Palladium is a metallic conductor, and has no band gap. EuPd₂Sb₂ is a metal ($E_g$ = 0 eV).